Values from experiment

LaBr3 (P63/m) by measurement -> Ce3+ absorption energy 4.07 eV
YI3 (R-3) by measurement -> Ce3+ absorption energy 3.07 eV
LaF3 (P-3c1) by measurement -> Ce3+ absorption energy 4.98 eV
CaF2 (Fm-3m) by measurement -> Ce3+ absorption energy 4.04 eV